It takes 0.4 eV to lift an electron across the band gap of Yb(MnSb)2.

It takes about 1.82 eV to lift an electron across the band gap of Ba2As1.25Sb0.75S5.